Measurements on RbVOF3 (Pbam, 173 K) yield a unit cell of a = 8.57 Å, b = 11.53 Å, c = 3.87 Å.
Measurements on Sc3In (Pm-3m) yield a unit cell of a = 4.46 Å.
By experiment, one obtains for Zn0.90Mg0.10O (P63mc, wurtzite, 300 K) a unit cell of a = 3.25 Å, c = 5.21 Å.
Measurements on SrCrSi4O10 (P4/ncc) yield a unit cell of a = 7.46 Å, c = 15.54 Å, 13.5 Å³ per atom.